Another example is AgBr0.75I0.25, with a band gap of 2.45 eV.

Cs2InAgBr6 has a 2.36 eV band gap.